GaS0.27Se0.73 (P-6m2, in the basal plane, 85 K) by measurement -> hole mass 1.1 m_e
YNiBi (F-43m, powder, 300 K) by measurement -> hole mass 0.4 m_e
Mg2Ge (Fm-3m) by measurement -> hole mass 0.31 m_e
P (Cmce, black phosphorus, along a) by measurement -> hole mass 0.648 m_e
PbS (Fm-3m, longitudinal, 4 K) by measurement -> hole mass 0.105 m_e
Cd(GaS2)2 (I-4, 10 K) by measurement -> hole mass 0.59 m_e
Sb2Te3 (R-3m, film, along c) by measurement -> hole mass 1.8 m_e
SnSe (Pnma, orthorhombic Pnma layered, along b, 20 K) by measurement -> hole mass 0.38 m_e
C (Fd-3m, diamond, light holes) by measurement -> hole mass 0.263 m_e
Pb0.82Sn0.18Te (Fm-3m, transverse, 4.2 K) by measurement -> hole mass 0.0144 m_e
SnSe (Pnma, orthorhombic Pnma (layered, black-phosphorus-like), 13 K) by measurement -> hole mass 0.258 m_e
BS (R-3m, in the basal plane, 295 K) by measurement -> hole mass 0.93 m_e